Pt2SnU2 is a metal (E_g = 0 eV). For UB4, the bandgap is zero. UIr is metallic, so its bandgap is 0 eV. For U3Ir, the bandgap is zero. What is the bandgap of UTl3? It has none, as it is a metal. How wide is the bandgap in UFe4P12? It's approximately 0.05 eV. What is the bandgap of U2SnRh2? It has none, as it is a metal. UIrSi3 has no bandgap: it is a metal. UPdIn is a metallic conductor, and has no bandgap. How wide is the bandgap in UO2? It's around 2.1 eV.